Na2ZnSnS4 is a wide-gap material whose band gap is approximately 3.1 eV.

Another example is Rb3Na(MoO4)2, with a band gap of 4.84 eV.

The band gap of NaVO3 is around 3.1 eV.

NaBrO3 is known to have a band gap of 4.85 eV.

Na2GeSe3 is known to have a band gap of around 2.6 eV.

NaAsS2's band gap is approximately 2.23 eV.